Table 9. Bandgap of some solids
Material	$E_g$ (eV)
Na2MnGe2Se6	1.93
GeS2	3.4
PtGe2	0
CsSn0.28Ge0.72Br3	2.3